Some typical values of the bandgap are 1.75 eV for RbHgSbSe3, 0.4 eV for PdSe2, 1.53 eV for SnS0.8Se1.2, 0 eV for GdMo6Se8, 2.47 eV for CsCdSmSe3, 1.5 eV for Tl4SnSe4, 1.88 eV for KEuPSe4, 1.41 eV for Sn3Se5S, 1.1 eV for MoSe2 and 1.4 eV for Ba2BiInSe5.